Table 6. Band gap of some solids
Material	$E_g$ (eV)
RbZnAgS₂	2.05
RbCu₂VS₄	1.45
Rb₂TeCl₆	2.38
Rb₂Hg₆S₇	1.55
RbSc(SeO₃)₂	4.9
ReSeS	1.39
VRe₃	0
Re₂₄Ti₅	0
MoRe	0
Zr₅Re₂₄	0